- C (P63/mmc, hexagonal graphite): dv/dP of B1g zone-centre LO out-of-plane mode: value (experimental) 5.8 1e-2 THz/kbar